Ru is a metal, with no energy gap.

Nb2Ru3 is a metallic conductor, and has no energy gap.

With an energy gap of around 1.36 eV, RuS1.95 is a semiconductor.

ZrRuAs is a metal (Eg = 0 eV).